Measured properties

Si (Fd-3m, film): Decrease of the band gap of Si per atomic percent of substitutional carbon (positive means the gap narrows; approximate), in Si1-yCy layers grown pseudomorphically on Si, so including the effect of their biaxial tensile strain by measurement -> value 65 meV per at.% C